What is the bandgap of Ir₃Si₅? It is 1.2 eV. Ca₂Si (Eg = 0.9 eV) is a semiconductor. EuCu₂SiS₄ exhibits a bandgap of 2.36 eV. CaAl₂Si₂ has no bandgap: it is a metal. The bandgap of RuSi is about 0.26 eV. UPd₂Si₂ is metallic, so its bandgap is 0 eV. Consider Li₂ZnSiS₄, which has a bandgap of 3.9 eV. PrRh₂Si₂ is a metallic conductor, and has no bandgap. Al₂(FeSi)₃ is a narrow-gap material with a bandgap of around 0.18 eV. Ir₄Lu₅Si₁₀ is a metal (Eg = 0 eV).